With an energy gap of 1.63 eV, Ba2GaSe4 is a semiconductor.

With an energy gap of 3.47 eV, manganese thiogallate (MnGa2S4) is a wide-gap material.

Gallium telluride (GaTe) is characterized by an energy gap of around 1.66 eV.

The accepted value for the energy gap of Ga2Se3 (sphalerite) is around 1.98 eV.